formula & method & value [GPa] \\
\hline
CdS (F-43m, nanostructure): Approximate pressure at which ball-milled zinc-blende CdS nanoparticles transform to the rock-salt phase on compression (runs up to 11 GPa; higher than in bulk CdS) & experiment & 6 \\
PbCl2 (Pnma): Zero-pressure bulk modulus B0 = -V dP/dV of cotunnite PbCl2, from an equation-of-state fit to volume against pressure below the transition at 16 GPa (fitted with B0' = 7.4) & experiment & 34 \\
FeSe (Cmme, powder, 50 K): Bulk modulus of the orthorhombic phase at 50 K, from a linear fit of volume against pressure over 0-0.6 GPa & experiment & 33 \\
YbH2 (Pnma, powder): Shrinking of the cell volume of orthorhombic (Pnma) YbH2 under hydrostatic pressure (not uniaxial stress), given as the zero-pressure bulk modulus B0 = -V dP/dV of a Murnaghan fit; positive means the volume falls as pressure rises. Uncertainty 2.2 GPa, V0 = 35.63 cubic angstroms per Yb & experiment & 40.2 \\